- C (P63/mmc, with a calculated correction from twisted to ABAB stacking, from 22 to 198 °C, by self-retraction of sheared flakes, on highly ordered pyrolytic graphite): exfoliation (experimental) 24.3 meV/Å²